Forbidden gap
- Os4Al13: 0 eV
- AsHfOs: 0 eV
- osmium diphosphide: 1.2 eV
- osmium(IV) sulfide: 2.0 eV
- BaOs4Sb12: 0 eV
- LuOs3B2: 0 eV